Measured properties

[lab-measured] SrSnO3 (Pnma, powder, 300 K): Lowest Sr fraction x in Sr(x)Ba(1-x)SnO3 found to keep SrSnO3's Pnma (Pbnm) octahedral tilt structure at 300 K, with x sampled in steps of 0.2: 20% Ba on the Sr site is still Pnma, while 40% Ba is Imma: value = 0.8 Sr fraction x